Yttrium mononitride is a semiconductor with a gap of around 1.5 eV. For YCuTe2, the gap is 0.6 eV.